Band gap
- CsBa₂GeS₄Cl: 3.33 eV
- Ba2As1.25Sb0.75S5: 1.82 eV
- Ba1.724H2.447Cl: 3.1 eV
- BaTa₂V₂O₁₁: 2.36 eV
- ZnBaOS: 3.9 eV
- Ba₂InSbSe₅: 1.92 eV